With a forbidden gap of 3.51 eV, Sr3Ti2O5F4 is a wide-gap material.

The forbidden gap of SrGe3 is 0 eV, as it is metallic.

How wide is the forbidden gap in SrIBr? It's 5.7 eV.

SrPtAs is a metallic conductor, and has no forbidden gap.

E_g(Sr2F2Bi0.667S2) = 1.85 eV.

How wide is the forbidden gap in Sr2ZnCu2(SeO)2? It's 2.16 eV.

The conduction band of Sr2Ti0.6Mn0.4O4 lies approximately 1.8 eV above its valence band.

With a forbidden gap of 3.5 eV, SrBiClO2 is a wide-gap material.

Ba0.5Sr0.5Nb2O6 is a wide-gap material. Its forbidden gap is 3.4 eV.

The forbidden gap of LiSrAlF6 is 10.4 eV.